Energy gap
- RuW: 0 eV
- RuSbTe: 0.5 eV
- CeRu3Si2: 0 eV
- CeRu4As12: 0.1 eV
- TiSiRu2: 0.24 eV
- lithium ruthenate (Li2RuO3): 0.11 eV